How wide is the gap in BaZr0.9999Bi0.0001O3? It's 4.9 eV. Zr0.25Nb0.75 is metallic, so its gap is 0 eV.